Another example is Cs1.96K0.04AgBiBr6, with a bandgap of approximately 1.75 eV. CsTaN2 has a bandgap of around 2.2 eV. Eg(Cs2LiYCl6) = 7.5 eV. What is the bandgap of CsNiCl3? It is 3.51 eV. The accepted value for the bandgap of Cs2FeAgCl6 is around 1.55 eV. The bandgap is 2.12 eV in CsZnPrTe3, against 0.1 eV in CsBi4Te6. For CsTl0.84Cl3, Eg = 2.5 eV. CsCu5Se3 is a semiconductor whose bandgap is about 1.4 eV. CsF is an insulator. Its bandgap is 9.9 eV.